UPtGa5 has a band gap of 0 eV. It is a metal.

CePtSi2 has a band gap of 0 eV. It is a metal.

SrPtGe3 has a band gap of 0 eV. It is a metal.

ThPt2B2C is a metal, with no band gap.

What is the band gap of Pt2Y3? It has none, as it is a metal.

YPtIn has no band gap: it is a metal.

CeInPt4 is a metal (Eg = 0 eV).

The band gap of BaPt2Sb2 is 0 eV, as it is metallic.

The valence and conduction bands of Cs2PtI6 are separated by 1.3 eV.

What is the band gap of (NH4)2PtI6? It is 1.36 eV.